| Compound | Energy gap (eV) |
|---|---|
| AgLu(MoO4)2 | 3.08 |
| CsAgCl2 | 4.17 |
| AgMnO2 | 1.43 |
| Ag6Ge10P12 | 0.76 |
| AgI (wurtzite) | 3.0 |
| AgAlS2 | 3.13 |
| Ag2S (monoclinic) | 1.0 |
| AgGaS2 | 2.7 |
| Rb2Ag2GeSe4 | 1.83 |
| K2Ag2Sn2S6 | 2.43 |